CuBiSeCl2
Forbidden gap: 1.33 eV

KCuCe2S6
Forbidden gap: 1.8 eV